Reported measurements

composition, source, value [GPa]
"MgSiN2 (Pna21, powder): Pressure at which the rhombohedral R-3m (caswellsilverite-type, octahedral Mg and Si) form of MgSiN2 was made in place of the ambient Pna21 form, with laser heating above 2000 K; a synthesis pressure, not an equilibrium phase boundary. The R-3m form persists metastably at ambient conditions", measured, 27
"HgTe (F-43m, film, 295 K): Pressure at which HgTe (zinc blende at ambient pressure) becomes rocksalt on compression at room temperature; it is reached through an intermediate cinnabar phase that forms at 1.6 GPa", measured, 8.6
"ZnF2 (P42/mnm, rutile, 300 K): rutile to CaCl2-type structure", measured, 4.5
"Fe3P (I-4): Quasi-hydrostatic pressure (not uniaxial stress) at which the fall of the Fe K-beta' satellite intensity, a measure of the local Fe spin moment, abruptly changes slope; assigned to a high-spin to low-spin transition", measured, 18.3
"Na3PS4 (P-421c, powder): Pressure at which tetragonal Na3PS4 transforms to the cubic phase on compression (displacive transition)", measured, 14.6
OsO2 (P42/mnm): Pressure at which an initially rutile OsO2 crystal turns from metallic to insulating in its resistance-temperature curves; the resistance rises with pressure from 10 GPa upward (the crystal structure under load was not measured), measured, 44
"Tc (P63/mmc): Resistance of the hcp cell volume to pressure, as the zero-pressure isothermal bulk modulus B0 = -V dP/dV (positive: the volume shrinks), from a Vinet fit with B' = 5.9 to room-temperature compression up to 67 GPa", measured, 288
"K2S (Fm-3m, powder): Pressure at which the measured X-ray pattern of compressed K2S was assigned to an orthorhombic Pmma high-pressure phase in place of the ambient antifluorite structure (a pressure of observation, not the onset of the transition)", measured, 4.4
"YS (Fm-3m, powder): Pressure up to which YS was seen to keep the rock-salt (B1) structure on compression; this is the highest pressure studied, so it is a lower bound on any transition pressure and not a transition", measured, 23
"Ti (P63/mmc, 1273 K): Bulk modulus of Ti after the change from hcp to bcc (beta), at 1000 C; the bcc phase's own value, not a difference (hcp Ti has 96.4 GPa at 870 C)", measured, 87.7
"Sc (P63/mmc, 297 K): Zero-pressure bulk modulus B0 = -V dP/dV of hcp Sc, from a Birch-Murnaghan fit to the fall of its volume with pressure at 297 K, with B0' fixed at 4.0", measured, 60.2
"PbF2 (Fm-3m, fluorite type (beta) to cotunnite type (alpha)): beta-PbF2 to alpha-PbF2, approximate", measured, 0.5
"KBe2BO3F2 (R-3c, powder, 295 K): Zero-pressure bulk modulus of the R-3c phase, from a second-order Birch-Murnaghan fit to its volume under hydrostatic pressure up to 10.2 GPa, where nearly all the compression is along c", measured, 31
"HfSi2 (Cmcm): Zero-pressure bulk modulus B0 = -V dP/dV, from the fall of the unit-cell volume with pressure, fitted with B0' fixed at 4.0 (positive means the cell shrinks under compression; uncertainty 0.8 GPa)", measured, 124.4
"ZnO (P63mc, powder, wurtzite to rocksalt, 300 K): onset of wurtzite-to-rocksalt transition on increasing pressure; phases coexist up to 16.75 GPa", measured, 10.1
"LaAlO3 (Pm-3m): Bulk modulus (-V dP/dV) of cubic LaAlO3 at a hydrostatic pressure of 14.8 GPa, from a third-order Birch-Murnaghan fit to cubic-phase volumes up to 63 GPa with K' = 3.4", measured, 265.3
"TiSi2 (Fddd, powder): Zero-pressure bulk modulus B0 of C54 TiSi2, from a Birch-Murnaghan fit to its volume under compression up to about 52 GPa at ambient temperature (uncertainty 2 GPa)", measured, 155
"Pb (Fm-3m, fcc to hcp, 300 K): fcc to hcp on cold compression, approximate", measured, 14
"CdTe (Fm-3m, powder): Pressure at which rocksalt CdTe transforms continuously to the site-ordered orthorhombic Cmcm phase on compression at room temperature; Cmcm is the higher-pressure phase", measured, 10.1
"GaSe (P63mc): Approximate pressure at which bulk layered GaSe starts to turn into the rocksalt phase on compression at room temperature (complete near 25 GPa), measured on the epsilon polytype (P-6m2) with some gamma stacking rather than the four-layer P63mc stacking", measured, 22
"MgTiO3 (R-3): Polyhedral bulk modulus of the TiO6 octahedron, -V dP/dV of its volume, under pressures below about 10 GPa", measured, 245
Dy (P63/mmc): Pressure at which hcp Dy changes to the alpha-Sm-type (R-3m) structure on compression; hcp is the stable form below it, measured, 7
"Fe3Sn2 (R-3m, powder, 300 K): Approximate pressure at which R-3m Fe3Sn2 powder, compressed at 300 K in an ethanol-methanol medium, transforms to a phase of lower symmetry (indexed as Pnma)", measured, 22
"LiFeO2 (Fm-3m, powder, disordered rock salt): onset of sluggish Fe3+ high-spin to low-spin crossover, not complete at 100 GPa", measured, 50
"Mg (P63/mmc, powder, 300 K): Pressure at which hcp Mg begins to transform to bcc on compression at 300 K (uncertainty ±2 GPa; the two phases coexist up to 61 GPa)", measured, 46
"CsAuBr3 (I4/mmm, tetragonal distorted perovskite, mixed-valent): structural transition from mixed-valent to single-valent phase", measured, 9
"InSe (P63/mmc, 3-layer polytype): Elastic constant C33 (perpendicular to the layers) of bulk InSe in the rhombohedral R3m phase (γ polytype); the constant itself, not a difference from the P63/mmc phase", measured, 36
"TiSe2 (P-3m1, 1T): CDW suppressed to zero temperature", measured, 5.1
AlN (P63mc): Pressure at which bulk wurtzite AlN transforms to the rocksalt structure on static compression without heating, measured, 22.9
"Sr(FeAs)2 (I4/mmm, 295 K): Approximate pressure at which SrFe2As2 has transformed completely to the collapsed tetragonal phase (larger a, smaller c, same space group) at room temperature", measured, 11
"GeTe (Fm-3m, powder): Pressure at which rocksalt GeTe begins to transform to orthorhombic GeTe-III on compression at room temperature, with large hysteresis (GeTe-III was tentatively indexed as Pbcn in this work and later solved as Pnma)", measured, 18
"Fe3Pt (Pm-3m, powder): Pressure above which the ferromagnetic Pt 5d moment of ordered Fe3Pt (Pt L3 XMCD signal in 0.6 T) vanishes at room temperature; the signal falls from 0.8 GPa on, in a reversible ferromagnetic-to-paramagnetic transition (not a low-temperature moment collapse)", measured, 3.5